Take the bandgap of EuZn2Sb2 to be 0.45 eV. For Ba0.999Eu0.001ClI, the bandgap is approximately 6.26 eV. It takes 2.36 eV to lift an electron across the bandgap of EuCu2SiS4. For Lu2EuSe4, the bandgap is 1.7 eV. EuCu5 has a bandgap of 0 eV. It is a metal. Another example is Eu3S4, with a bandgap of around 1.7 eV. For EuErCuSe3, the bandgap is about 1.79 eV. ErMn6Sn6 has no bandgap: it is a metal. LaErS3 and ErCrO3 have bandgaps of 1.6 and 3.28 eV, respectively.